SnZr0.58Ti0.42Se3
Forbidden gap: 0.78 eV

BaZrN₂
Forbidden gap: 1.97 eV